The band gap in CsSbS6 amounts to about 2.25 eV. The conduction band of AgSbS2 lies about 1.72 eV above its valence band. BaFe4Sb12 is a metal (Eg = 0 eV). Sn2SbS1.8Se0.2I3 is a semiconductor with a band gap of 1.6 eV. Mg3Sb2 is characterized by a band gap of about 0.82 eV. Sn3Sb2 is a metal (Eg = 0 eV).